Measured properties

Experiments find that TiP2O10 (P21, 298 K) has a unit cell of 14.65 Å³ per atom.
Experiment gives Li3TbBi2 (P-3m1, 200 K) a unit cell of c = 7.309 Å.
Experiment gives CrSi2 (P6222, polycrystal, 94% dense) a unit cell of a = 4.428 Å, c = 6.368 Å.
Experiments find that LiH8C4ClO2 (P212121, 100 K) has a unit cell of a = 7.123 Å, b = 7.728 Å, c = 11.414 Å, 9.82 Å³ per atom.
Experiment gives C12H14Cl2N2Pd (P-1, 100 K) a unit cell of 10.49 Å³ per atom.
Experiments find that Ca2Ge3Pt (P6/mmm) has a unit cell of a = 8.452 Å, c = 4.219 Å, 21.75 Å³ per atom.
Experiments find that C3S4 (P-421c, 293 K) has a unit cell of a = 11.952 Å, c = 7.612 Å, 19.42 Å³ per atom.
Experiments find that CaTeO3 (P-1, 275 K) has a unit cell of 16.45 Å³ per atom.